The band gap is 7.52 eV for BaAlBO3F2, 0 eV for Al2Lu, 6.2 eV for AlN and 0 eV for Al2La.